Band gap
- CoU6: 0 eV
- CoP3: 0.43 eV
- Co2Sc: 0 eV
- Co2GeO4: 3.16 eV